Consider AgH3C4IN, which has an energy gap of approximately 2.92 eV.

TlMo6O17 is a metal, with no energy gap.

For Rb2Ba(MoO4)2, the energy gap is approximately 4.4 eV.

The conduction band of MoWS4 lies 1.4 eV above its valence band.

Gd2MoO6 has an energy gap of 3.28 eV.

What is the energy gap of LuMo6S8? It has none, as it is a metal.